{"formula": "GaP (F-43m, 300 K): Ga fraction x in In(1-x)Ga(x)P below which the band gap at 300 K changes from indirect, as in GaP, to direct (26% of the Ga replaced by In)", "source": "experimental", "value [Ga fraction x]": 0.74}